LaWN3 is a semiconductor with a forbidden gap of about 1.2 eV. The forbidden gap in Rb2HC3N3O3 amounts to around 4.96 eV. Cr2N has a forbidden gap of 0 eV. It is a metal. It takes about 5.0 eV to lift an electron across the forbidden gap of Mg2PN3.